CaTa4O11
Bandgap: 4.4 eV

RuSiTa
Bandgap: 0 eV

RbTaN2
Bandgap: 2.5 eV

PbTa2V2O11
Bandgap: 2.24 eV

TaCuS3
Bandgap: 1.24 eV

LiNb0.55Ta0.45O3
Bandgap: 3.97 eV